Measured properties

Researchers measured LaPdIn (P-62m, ceramic, hexagonal ZrNiAl-type, calorimetric) and found that its Debye temperature is 195 K.
Researchers measured Mg2Ge (Fm-3m, elastic) and found that its Debye temperature is 492 K.
Researchers measured LiNiPO4 (Pnma, elastic) and found that its Debye temperature is 645 K.
Researchers measured Lu2CoGa8 (P4/mmm, tetragonal, calorimetric) and found that its Debye temperature is 301 K.